YbFe₂Al₁₀
Band gap: 0 eV

CsYbZnS₃
Band gap: 2.61 eV

Yb₂S₃
Band gap: 2.38 eV

YbVO₄
Band gap: 3.79 eV